| Compound | Band gap (eV) |
|---|---|
| Ba(CuSe)₂ | 1.63 |
| Ba₃Sc₂Ag₂Se₂O₅ | 2.58 |
| BaAl₂O₄ | 5.8 |
| Ba₂WO₅ | 3.9 |